The conduction band of TaCuS3 lies about 1.24 eV above its valence band.

The valence and conduction bands of Gd4GaSbS9 are separated by 2.41 eV.